SnAu5 (R32): Slope of uniaxial stress against axial strain in Au5Sn (Young's modulus; tensile stress and strain positive). Isotropic value for a bulk specimen, not resolved along [1-100] | experimental | value 62 GPa